{"formula": "Ti (P63/mmc, polycrystal, 1166 K): Enthalpy absorbed when Ti transforms from hcp (alpha) to bcc (beta) at 1166 K and ambient pressure, H(bcc) minus H(hcp); uncertainty 5%", "source": "measured", "value [J/mol]": 4170}
{"formula": "CdS (F-43m, powder): Enthalpy of the zinc-blende to wurtzite transition (wurtzite minus zinc blende) in Cd1-xZnxS with all Cd replaced by Zn (x = 1, ZnS), up from 550 J/mol at x = 0, from measured ZnS-CdS phase boundaries fitted with a regular solution model; uncertainty 100 J/mol", "source": "measured", "value [J/mol]": 1700}
{"formula": "CdS (F-43m, powder): Enthalpy of the zinc-blende to wurtzite transition (wurtzite minus zinc blende) at the Zn-free end, x = 0, of Cd1-xZnxS, from measured ZnS-CdS phase boundaries fitted with a regular solution model; uncertainty 50 J/mol", "source": "measured", "value [J/mol]": 550}
{"formula": "SrFe2As2 (I4/mmm, powder, ThCr2Si2-type to orthorhombic Fmmm, 205 K): latent heat of the magnetic and structural transition", "source": "measured", "value [J/mol]": 200}